PrRu4As12 has no bandgap: it is a metal. PrCrO3 has a 3.2 eV bandgap. $E_g$(Pr2O3) = 3.8 eV. Pm has no bandgap: it is a metal.